Sr3Sc2Cu2S2O5
Band gap: 3.14 eV

SrSn0.8Al0.2O3
Band gap: 4.0 eV

Sr2GaSbO6
Band gap: 3.83 eV

SrTiO3
Band gap: 3.2 eV

Sr2Co(BO3)2
Band gap: 3.5 eV

Sr2ZnO2Cl2
Band gap: 3.66 eV